It takes 1.75 eV to lift an electron across the band gap of Mn2V2O7.

The accepted value for the band gap of La2O3 is approximately 6.0 eV.

Another example is Ba2GdSbO6, with a band gap of about 4.46 eV.

The band gap of Ni3TeO6 is around 2.6 eV.